- NaBiF6 (R-3): unit cell (lab-measured) a = 5.468 Å, c = 15.16 Å, 16.36 Å³ per atom
- BaBiO3 (Fm-3m): unit cell (lab-measured) a = 8.776 Å, 16.90 Å³ per atom
- TaNO (I41/amd, 295 K): unit cell (lab-measured) a = 3.919 Å, c = 10.107 Å
- CaSiO3 (P21/c): unit cell (lab-measured) 13.24 Å³ per atom
- Rb (Im-3m, 77 K): unit cell (lab-measured) a = 5.607 Å, 88.14 Å³ per atom
- SrBiAu (P63/mmc): unit cell (lab-measured) a = 4.795 Å, c = 8.677 Å, 28.80 Å³ per atom
- Zr6FeBi2 (P-62m, polycrystal): unit cell (lab-measured) a = 7.857 Å, c = 3.696 Å
- Nb7Fe3B8 (P6/mmm, 295 K): unit cell (lab-measured) a = 8.335 Å, c = 3.294 Å, 11.01 Å³ per atom
- Be2Fe (P63/mmc): unit cell (lab-measured) a = 4.222 Å, c = 6.87 Å, 8.84 Å³ per atom
- BaNiH10C6O11 (Cc, 294 K): unit cell (lab-measured) 10.39 Å³ per atom
- Cu0.766Ag0.257In1.008Te1.969 (I-42d): unit cell (lab-measured) a = 6.241 Å, c = 12.505 Å
- TmSb (Fm-3m): unit cell (lab-measured) a = 6.19 Å, 29.65 Å³ per atom
- Na2AsH15O11 (P21/c): unit cell (lab-measured) 9.46 Å³ per atom
- Ba2Cd2Sb3 (C2/m, 170 K): unit cell (lab-measured) a = 18.072 Å, b = 4.824 Å, c = 13.403 Å
- YbTe (Fm-3m): unit cell (lab-measured) a = 6.366 Å, 32.25 Å³ per atom
- Mn3Nb2ZnO9 (P3c1): unit cell (lab-measured) a = 5.291 Å, c = 14.342 Å, 11.59 Å³ per atom
- Zr3NiO1.17 (Cmcm): unit cell (lab-measured) a = 3.333 Å, b = 10.969 Å, c = 8.769 Å
- Ta4BTe8 (Pbam): unit cell (lab-measured) a = 11.016 Å, b = 16.755 Å, c = 3.564 Å, 25.30 Å³ per atom
- K2NiAs2 (Cmcm): unit cell (lab-measured) a = 6.606 Å, b = 13.867 Å, c = 5.745 Å, 26.32 Å³ per atom
- BiI (C2/m): unit cell (lab-measured) a = 14.386 Å, b = 4.43 Å, c = 10.493 Å
- GdCrO3 (Pnma, powder, 295 K): unit cell (lab-measured) a = 5.527 Å, b = 7.614 Å, c = 5.319 Å
- SmTiFe11 (I4/mmm): unit cell (lab-measured) c = 4.794 Å
- Li2Cu(WO4)2 (P-1, powder): unit cell (lab-measured) a = 4.962 Å, b = 5.492 Å, c = 5.884 Å
- Pd0.96596Ag0.03404 (Fm-3m, film): unit cell (lab-measured) a = 3.896 Å
- Sc6WO12 (R-3): unit cell (lab-measured) a = 9.321 Å, c = 8.82 Å, 11.64 Å³ per atom
- LaYbS3 (Pnma, 193 K): unit cell (lab-measured) a = 16.41 Å, b = 3.985 Å, c = 21.201 Å, 23.11 Å³ per atom
- C5H5N9 (P-1, 293 K): unit cell (lab-measured) 10.63 Å³ per atom
- Sr(RuO3)2 (P-31m, powder, 7.5 K): unit cell (lab-measured) a = 5.207 Å, c = 5.222 Å
- TiSn(PbO3)2 (P4mm): unit cell (lab-measured) a = 3.984 Å, c = 4.06 Å
- BaCaC2O6 (P21): unit cell (lab-measured) 13.45 Å³ per atom
- ZrAs (P63/mmc, powder): unit cell (lab-measured) a = 3.805 Å
- Ca2CoOsO6 (P21/c, powder, 300 K): unit cell (lab-measured) a = 5.392 Å, b = 5.556 Å